Table 1. Bandgap of some solids
Material	$E_g$ (eV)
MnPSe₃	2.27
Mn(BiTe₂)₂	0.17
MnCdTe₂	2.1
CaMnGe₂O₆	3.44